Values from experiment

| compound | value [A^2], measured |
|---|---|
| GaAs (F-43m): Mean-square static spread of cation-cation distances caused by replacing half of the Ga by In (In0.5Ga0.5As), thermal motion excluded (positive = broader than in the pure compound) | 0.0053 |